Experimental results

DyGaPt (Pnma, in a collinear pattern, at 1.5 K, by neutron diffraction) by measurement -> magnetic order antiferromagnetic
ErRuSi (Pnma, powder, orthorhombic, 1.6 K) by measurement -> magnetic order ferromagnetic
UN (Fm-3m, in a type-I pattern, at low temperature) by measurement -> magnetic order antiferromagnetic
Th7Fe3 (P63mc, a Pauli paramagnet, from the magnetic susceptibility) by measurement -> magnetic order none